BaZr0.999Bi0.001O3
Band-gap energy: 4.9 eV

Ge2Zr
Band-gap energy: 0 eV

Zr5Sb3
Band-gap energy: 0 eV

Zr3N4 (I-43d)
Band-gap energy: 1.6 eV